Take the band gap of Cd0.9Be0.1Te to be approximately 1.72 eV. Cd0.89Mn0.11Te has a band gap of 1.75 eV. Take the band gap of Na6Cd7S10 to be 2.62 eV. With a band gap of about 2.23 eV, Cd0.37Zn0.63Se is a semiconductor.